Some typical values of the forbidden gap are 3.7 eV for YVO4, 4.35 eV for Si3(BiO3)4, 2.25 eV for BiGdO3, 1.38 eV for Tb4O4Se3, 3.1 eV for Ti0.95Sb0.05O2, 2.84 eV for CuAl0.5Ga0.5O2, 4.02 eV for KIO3, 2.62 eV for TbV2BiO8, 3.66 eV for Sr2ZnO2Cl2 and 3.43 eV for LiMgVO4.